The valence and conduction bands of SrGeO3 (Pm-3m) are separated by 2.7 eV.

The accepted value for the gap of SrPbO3 is 1.76 eV.

SrPd2Sb2 has no gap: it is a metal.

SrPd2Bi2 is a metal (E_g = 0 eV).